Zn0.51Mn0.49Ga2Se4 exhibits a bandgap of 2.38 eV. E_g(Sn₄Se₃S) = 0.94 eV.